Some typical values of the bandgap are 1.1 eV for ZrSe3, 1.07 eV for SnZrSe3, 0 eV for Tc2Zr, 2.81 eV for Ti0.95Zr0.05O2, 0 eV for ZrN, 1.81 eV for BaZrS3, 0 eV for Zr3Al3C5, 0 eV for Zr3Ir, 1.42 eV for CsCuZrS3 and 1.94 eV for BaHf0.54Zr0.46S3.